TmNi₂B₂C
Band gap: 0 eV

K₂PdC₂
Band gap: 2.55 eV